| Crystal | Bandgap (eV) |
|---|---|
| Ga3Zr5 | 0 |
| FeGa2.724Al0.276 | 0.42 |
| gallium orthotantalate (GaTaO4) | 4.61 |
| Mn2Ga2S5 | 1.58 |
| Ga3Zr | 0 |
| (Al0.11Ga0.89)2O3 | 4.88 |